The bandgap of Ga₂Mo₂C is 0 eV, as it is metallic.

Lutetium dicarbide has no bandgap: it is a metal.

KC₆ is metallic, so its bandgap is 0 eV.

What is the bandgap of Zr₃Al₃C₅? It has none, as it is a metal.

MoC0.5B0.5 is a metallic conductor, and has no bandgap.

For EuC₄O₄, Eg = 2.64 eV.